The valence and conduction bands of In3GaAs4 are separated by 0.57 eV. UAsSe is a metallic conductor, and has no band gap. Hg3AsS4Br is a semiconductor whose band gap is 2.43 eV. The band gap of BaZn2As2 is 0.23 eV. For EuAuAs, the band gap is zero. It takes 1.37 eV to lift an electron across the band gap of Ba2As1.25Bi0.75Se5.